Ba2La2Zn(WO6)2
Band gap: 3.75 eV

ZnGa2Te4
Band gap: 1.35 eV